For AgAlP₂Se₆, the band gap is around 2.42 eV.

Ba₃In₂Cu₂Se₂O₅ has a wider band gap (1.32 eV) than CuIn0.88Ga0.12Se2 (1.02 eV).

Take the band gap of GeS0.46Se0.54 to be 1.36 eV.